Some typical values of the band gap are 4.8 eV for CsMgI3, 3.91 eV for Li6PS5I, 1.73 eV for Cs2TeBr4I2, 1.56 eV for Cs2Sn2Br3I3, 1.7 eV for BiI3 and 0.69 eV for Te2I.